Values from experiment

composition	bulk modulus (experimental) [GPa]
Ba (Im-3m)	9.3
Ti2AlN (P63/mmc)	176.3
CaMoO4 (I41/a)	82
CeO2 (Fm-3m, cubic fluorite)	195
Ca3Al2Si3O12 (Ia-3d, cubic garnet)	167.8
Mn3O4 (I41/amd, nanostructure, hausmannite (tetragonally distorted spinel))	154
Cr3C2 (Pnma, powder)	292
Rb2AgCl3 (Pnma, 293 K)	19.5
Fe2B (I4/mcm, powder)	235
As2Te3 (C2/m, powder)	24
BAsO4 (I-4, powder)	49
CrBr3 (R-3, powder, rhombohedral layered, ambient-pressure phase, 300 K)	23
Tl2O3 (Ia-3, powder)	147
BeSe (F-43m, powder, zinc blende (B3), 300 K)	92.2
ZnTe (F-43m)	51
CaMg2 (P63/mmc)	31.5
NpSn3 (Pm-3m, 295 K)	72.2
SiO2 (P3121, alpha-quartz)	37.1
V2Cu2O7 (C2/c)	53.9
B3Os2 (P63/mmc)	396
BaClF (P4/nmm, 298 K)	44
ZrSiO4 (I41/amd, 295 K)	229.3
VSe2 (P-3m1, powder, 1T trigonal, 300 K)	46.5
MgSiO3 (P21/c, powder)	108.5